The band gap is 4.5 eV for Ca2InSbO6, 2.95 eV for Cs3Sb0.26Bi1.74Cl9, 2.06 eV for La2CuSbS5, 0.18 eV for Bi0.6Sb1.4Te3, 0.27 eV for FeSb2Te, 1.0 eV for Rb3Sb, 1.1 eV for InSbSe3, 2.48 eV for Rb3Sb2Br9, 3.26 eV for SbO2 and 1.92 eV for Ba2InSbSe5.